## Al (Fm-3m, (111) face)
Experimental results
work function: 4.26 eV

## PtTe2 (P-3m1, (001) face, 1T)
Experimental results
work function: 4.65 eV

## CsSnCl3 (Pm-3m, film)
Experimental results
work function: 5 eV

## GeSe (Pnma)
Experimental results
work function: 5.27 eV

## Au (Fm-3m, surface, (111) face, fcc, 78 K)
Experimental results
work function: 5.49 eV

## Ag (Fm-3m, (110) face)
Experimental results
work function: 4.25 eV

## Ca2N (R-3m)
Experimental results
work function: 3.5 eV

## TiO2 (I41/amd, (001) face)
Experimental results
work function: 5.35 eV

## C (P63/mmc, monolayer, graphene)
Experimental results
work function: 4.5 eV

## Na (Im-3m, film, 94.4 nm, 80 K)
Experimental results
work function: 2.49 eV

## CsPbIBr2 (Pm-3m)
Experimental results
work function: 3.74 eV

## Cu (Fm-3m, (100) face)
Experimental results
work function: 4.59 eV

## FeSe (P4/nmm, surface, (001) face)
Experimental results
work function: 5.047 eV

## CsPbCl3 (Pm-3m, film)
Experimental results
work function: 4.3 eV

## FeTe (P4/nmm, film, 10 layers, (001) face)
Experimental results
work function: 4.43 eV

## TaS2 (P-3m1)
Experimental results
work function: 5.2 eV

## Ag (Fm-3m, surface, (100) face, fcc)
Experimental results
work function: 4.36 eV

## LaB6.09 (Pm-3m, (100) face, 300 K)
Experimental results
work function: 2.57 eV

## SrTi0.99Nb0.01O3 (Pm-3m, surface, (100) face, cubic perovskite)
Experimental results
work function: 3.93 eV

## Ag (Fm-3m, surface, fcc)
Experimental results
work function: 4.27 eV

## Ho (P63/mmc, polycrystal)
Experimental results
work function: 3.22 eV

## Cr3Te4 (C2/m, film, 7 nm)
Experimental results
work function: 5.49 eV

## Au (Fm-3m, surface, (110) face, fcc)
Experimental results
work function: 5.37 eV

## Ir (Fm-3m, surface, (111) face, fcc)
Experimental results
work function: 5.7 eV